Tb is a metallic conductor, and has no gap. The gap in Lu0.5Tb0.5VO4 amounts to approximately 3.0 eV. The accepted value for the gap of TbO₂ is around 2.0 eV. Tb₄GaSbS₉ is characterized by a gap of 2.44 eV.